| Compound | Eg (eV) |
|---|---|
| thulium nickel borocarbide | 0 |
| LaBS₃ | 3.18 |
| nickel monoboride (NiB) | 0 |
| La₂CaB₁₀O₁₉ | 8.3 |